Values from experiment

composition	value (lab-measured) [pC/N]
GeO2 (P3121, 295 K): Piezoelectric coefficient d11 of quartz-type GeO2 at room temperature: electric polarisation along a twofold <11-20> (X) axis per unit uniaxial stress along that same axis, in the small-stress limit. Magnitude (uncertainty 0.4 pC/N); the polarisation reverses between tension and compression	6.2